Table 7. Bandgap of some solids
Material	E_g (eV)
Na₂ZnSnS₄	3.1
Nb₆Sn₅	0
ScPd₂Sn	0
HfNiSn	0.49
Cs₂Sn₂Br₃I₃	1.56
Li₂BaSnSe₄	2.18